CeIrAl₄Si₂
Band gap: 0 eV

CeTiGe
Band gap: 0 eV

CeSF
Band gap: 2.08 eV

CeAlPd
Band gap: 0 eV

CeNiIn₄
Band gap: 0 eV

Ce₂PdIn₈
Band gap: 0 eV

CeNi₂Sn₂
Band gap: 0 eV

CeRhIn₅
Band gap: 0 eV

CeTmS₃
Band gap: 1.3 eV

K₂Ce(PO₄)₂
Band gap: 2.46 eV